Table 4. Band gap of some solids
Material	Eg (eV)
Zr2Fe	0
FeP4	0.32
EuCu3Fe4O12	0.12
Fe2O3	2.2